Forbidden gap
- Cs3Bi0.8Sb1.2Br9: 2.45 eV
- La4Sb3: 0 eV